Laboratory data

FeBW (Pnma, against α-iron, at 293 K, by Mössbauer spectroscopy, on a powder, for Fe) by measurement -> isomer shift -0.02 mm/s
Sr3SnO (Pm-3m, against BaSnO₃, at 300 K, by Mössbauer spectroscopy, on a powder, for Sn) by measurement -> isomer shift 1.82 mm/s
YNiSn (Pnma, against CaSnO₃, at 78 K, by ¹¹⁹Sn Mössbauer spectroscopy, on a polycrystal, for Sn) by measurement -> isomer shift 1.82 mm/s
Fe3PO4O3 (R3m, against α-iron at 300 K, by ⁵⁷Fe Mössbauer spectroscopy, on a powder, for Fe) by measurement -> isomer shift 0.33 mm/s